CaFe4Sb12 is metallic, so its band gap is 0 eV. CaFeSeO (Pnma) exhibits a band gap of 1.83 eV. SrFe2P2 is a metal (Eg = 0 eV). Take the band gap of BaFe1.79Se3 to be 0.3 eV.